Reported measurements

KTmS2 (R-3m, 293 K) by measurement -> unit cell a = 3.976 Å, c = 21.841 Å, 24.92 Å³ per atom
Mo2S3 (P21/m) by measurement -> unit cell 16.48 Å³ per atom
NaMn3CuH24S4O24 (R3c, 130 K) by measurement -> unit cell a = 12.207 Å, c = 25.324 Å, 9.56 Å³ per atom
Zr3Ga2 (P4/mbm) by measurement -> unit cell a = 7.349 Å, c = 3.692 Å, 19.94 Å³ per atom
C10H18N8NiO2 (P-1, 100 K) by measurement -> unit cell a = 6.707 Å, b = 6.752 Å, c = 7.88 Å
SrGaCu2 (R-3m) by measurement -> unit cell a = 4.271 Å, c = 15.925 Å, 20.96 Å³ per atom
Cs2LiCrC6N6 (P21/c) by measurement -> unit cell 19.45 Å³ per atom
LaAl20Cr2 (Fd-3m, 298 K) by measurement -> unit cell a = 14.55 Å, 16.74 Å³ per atom
Nb4GaS8 (F-43m, 293 K) by measurement -> unit cell a = 9.985 Å, 19.14 Å³ per atom
K2ZrSi3O9 (P3) by measurement -> unit cell a = 6.926 Å, c = 10.177 Å, 14.09 Å³ per atom
Ta2Sn2O7 (Fd-3m) by measurement -> unit cell a = 10.47 Å, 13.04 Å³ per atom
CdIn2Se4 (P-42m, powder, 300 K) by measurement -> unit cell a = 5.814 Å, c = 5.815 Å